How wide is the energy gap in CdSnSBr₂? It's about 2.72 eV.

USn₃ is a metal ($E_g$ = 0 eV).

The energy gap of SrSnP is 0 eV, as it is metallic.

Another example is CsSn0.66Ge0.34Br3, with an energy gap of 1.9 eV.

It takes 2.72 eV to lift an electron across the energy gap of Cs₂Ag₂SnS₄.

The energy gap in Sr₂SnS₅ amounts to 2.38 eV.